Some typical values of the band gap are 6.0 eV for La2O3, 6.1 eV for SrY2O4, 3.79 eV for YbVO4 and 2.4 eV for Ce2O3.